Table 4. Band gap of some solids
Material	Eg (eV)
Ca3N2	1.55
CuN3	4.17
CdHgC4(SN)4	3.27
NH4H2PO4	6.8
BaTaO2N	1.8
Ba3Si6O12N2	5.25
ThNCl	3.79
NaNO2	3.14
TaN	0
SrMg3SiN4	3.9